## PtS (P42/mmc, powder)
Measured results
unit cell: a = 3.47 Å, c = 6.11 Å

## C16H6S6 (C2/c, 160 K)
Measured results
unit cell: a = 33.69 Å, b = 3.88 Å, c = 11.11 Å

## PbGa6Te10 (P3221, powder, filled beta-Mn type, SnAl6Te10 type, 295 K)
Measured results
unit cell: a = 14.48 Å, c = 17.74 Å

## Ca0.8Sr0.2TiO3 (Pnma, 295 K)
Measured results
unit cell: b = 7.69 Å

## Sr3Si2As4 (C2/c)
Measured results
unit cell: 26.8 Å³ per atom

## C10H7ClN4 (P-1, 293 K)
Measured results
unit cell: 11.3 Å³ per atom

## V3Sn (Pm-3n, powder)
Measured results
unit cell: a = 4.94 Å

## SrC2(SN)2 (C2/c)
Measured results
unit cell: a = 9.86 Å, b = 6.63 Å, c = 8.2 Å

## InCuO2 (R-3m)
Measured results
unit cell: a = 3.29 Å, c = 17.39 Å, 13.6 Å³ per atom

## Ba4Nb14O23 (Cmmm)
Measured results
unit cell: a = 12.45 Å, b = 20.79 Å, c = 4.15 Å, 13.1 Å³ per atom

## Na2CuH4S2O10 (P21/c)
Measured results
unit cell: 10.1 Å³ per atom

## Ca2.3Ni11.7As7 (P-6)
Measured results
unit cell: c = 3.82 Å